Bandgap
- GaNb4Se8: 0.12 eV
- NbN: 0 eV